The band gap is 3.27 eV for Cs2HgGe3S8, 0 eV for MgMo6S8, 3.0 eV for Ba3GeS5, 2.61 eV for C10H4N4S4, 2.5 eV for CdDy2S4 and 2.3 eV for CdSc2S4.